Na₆Cd₇S₁₀ has a 2.62 eV band gap. Mn0.5Cd0.5S is characterized by a band gap of approximately 2.24 eV. CdS (wurtzite) is a semiconductor whose band gap is 2.42 eV. The band gap of AgCdAsS₃ is about 2.2 eV. Consider Cd0.908Zn0.092Te, which has a band gap of 1.56 eV. Eg(cadmium germanium diarsenide) = 0.53 eV. It takes around 1.45 eV to lift an electron across the band gap of Cu2CdGeS0.8Se3.2. Take the band gap of CdHgC₄(SN)₄ to be approximately 3.27 eV. The conduction band of Li₂CdGeSe₄ lies about 2.5 eV above its valence band. The band gap of cadmium titanate (CdTiO₃) is 2.8 eV.